Thallium antimony disulfide (TlSbS2) is known to have a forbidden gap of 1.56 eV.

The forbidden gap of TlMo6O17 is 0 eV, as it is metallic.

Thallium monoselenide (TlSe) has a forbidden gap of around 0.74 eV.

What is the forbidden gap of Zr3Tl? It has none, as it is a metal.

What is the forbidden gap of thallous bromide (TlBr)? It is 2.68 eV.

Tl2TeI6 is a semiconductor with a forbidden gap of 1.47 eV.